| Material | Gap (eV) |
|---|---|
| RuSb2 | 0.3 |
| RuAs2 | 0.8 |
| RuTe2 | 0.25 |
| URu2Al10 | 0 |
| LiAg3(RuO3)2 | 0.1 |
| SrRu4Sb12 | 0 |
| NbRuB | 0 |
| Tl2S | 1.2 |
| CrPS4 (C2) | 2.0 |
| BaPrCuS3 | 2.1 |